{"formula": "CoSi (P213, film): Spacing between successive Co-Si double layers along [111] in CoSi grown in the metastable CsCl-type (B2) structure instead of the usual P213 (B20) one, from STM step heights on an ultrathin epitaxial film (an absolute spacing, not a change; uncertainty ±0.3 Å)", "source": "lab-measured", "value [A]": 1.5}
{"formula": "LiIO3 (P63): Displacement of a dilute Co2+ ion from the Li site it replaces in alpha-LiIO3, along the c (C3) axis; positive is towards the neighbouring charge-compensating Li vacancy (dominant centre B; uncertainty 0.01 A)", "source": "lab-measured", "value [A]": 0.19}